The valence and conduction bands of Pr3IrO7 are separated by approximately 0.5 eV.

Another example is Bi4Cl3IO4, with a band gap of approximately 2.24 eV.